Values from experiment

compound	unit cell (lab-measured)
FeCuO2 (R-3m)	a = 3.035 Å, c = 17.156 Å
Lu2Ru2O7 (Fd-3m)	a = 10.075 Å
C24H18NPS (P-1, 293 K)	a = 9.731 Å, b = 9.785 Å, c = 11.128 Å
In9Se14 (P63/m, 100 K)	a = 12.879 Å, c = 11.779 Å, 36.78 Å³ per atom
LiO2 (Fm-3m)	a = 4.689 Å, 8.59 Å³ per atom
LaSF (P4/nmm)	a = 4.044 Å, c = 7.004 Å
Zn11Co2 (I-43m, 296 K)	a = 8.965 Å, 13.86 Å³ per atom
Ni2Ta9S6 (P-62m)	a = 10.134 Å, c = 3.37 Å
K1.85Mg2.06Si2.01O7 (P63cm)	a = 5.069 Å, c = 13.223 Å
Dy2Al6Si4Au (R-3m, 293 K)	a = 4.19 Å, c = 50.288 Å, 19.61 Å³ per atom
H8PtC4S2I2 (P43212, 293 K)	a = 8.985 Å, c = 12.265 Å, 14.56 Å³ per atom
In0.94994Bi0.05006 (I4/mmm, 78 K)	c = 5.037 Å